Consider Sr2TiO4, which has a band gap of 3.52 eV.

Eg(SnI2(O3F)2) = 4.08 eV.